Experimental results

compound & method & ordered moment [μB] \\
\hline
UGeTe (I4/mmm, powder, for U, 4 K) & experiment & 1.5 \\
Sr4PrNd(FeO3)6 (C2/c, for Fe, 5 K) & experiment & 3.52 \\
Sr2La2Ni(WO6)2 (R-3, powder, for Ni, 1.7 K) & experiment & 1.84 \\
MnNiSb (F-43m, at 15 K, by polarised neutron scattering, for Ni) & experiment & 0.19 \\
MnCuSb (F-43m, for Mn) & experiment & 3.8 \\
KMnP (P4/nmm, powder, for Mn, 12 K) & experiment & 3.96 \\
CeIn7Pt2 (I4/mmm, at 2 K, by neutron diffraction, on a single crystal, for Ce) & experiment & 0.45 \\
NiI2 (R-3m, at 4.2 K, for Ni) & experiment & 1.6 \\
Fe0.16Cu0.84 (Fm-3m, for Fe, 5 K) & experiment & 1.5 \\
Ba2ScReO6 (Fm-3m, powder, for Re, 6 K) & experiment & 0.52 \\
Sr2TbRuO6 (P21/c, powder, for Tb, 10 K) & experiment & 4.98 \\
Fe(IO3)3 (P63, powder, for Fe, 1.6 K) & experiment & 4.08 \\
CuCl2 (C2/m, at 2 K, by neutron diffraction, on a powder, for Cu) & experiment & 0.5 \\
DySn1.09Ge0.91 (Cmcm, for Dy, 1.55 K) & experiment & 7.25 \\
UNiGa5 (P4/mmm, for U) & experiment & 0.9 \\
NNp (Fm-3m, on a polycrystal, for Np) & experiment & 1.4 \\